Consider LaSF, which has a bandgap of around 2.8 eV.

Ba3Sc1.5In0.5O5Cu2S2 has a 2.8 eV bandgap.

Cu2CdSnS4 and Pb5Sb8S17 have bandgaps of 1.38 and 1.5 eV, respectively.

TlNi2S2 is a metal, with no bandgap.

How wide is the bandgap in Zr0.2Ti0.8S3? It's approximately 1.19 eV.

The valence and conduction bands of ZrSnS3 are separated by approximately 1.16 eV.

For MnS2, E_g = 2.0 eV.

The valence and conduction bands of NaHfCuS3 are separated by 1.5 eV.

The bandgap of CeYbS3 is around 1.3 eV.